Hg3Li is a metal, with no forbidden gap. Tl2Hg3Se4 has a 1.57 eV forbidden gap. BaHgSnS4 is characterized by a forbidden gap of 2.77 eV. The conduction band of Tl2Hg3S4 lies 2.05 eV above its valence band.